The bandgap of ZnEuGeS4 is 2.26 eV. EuRhIn is metallic, so its bandgap is 0 eV.